Band-gap energy
- MgGeO3: 5.68 eV
- Li0.02Mg0.99Zr0.99N2: 2.0 eV
- MgAl: 0 eV
- YMg2Cu9: 0 eV
- Ca0.98Mg0.02TiO3: 3.44 eV
- Mg(ScS2)2: 3.0 eV